The band gap of Nb3O7F is 3.39 eV.

GaNb4S8 exhibits a band gap of approximately 0.13 eV.

For triniobium germanide, the band gap is zero.

Cu3NbS3.2Se0.8 has a 2.43 eV band gap.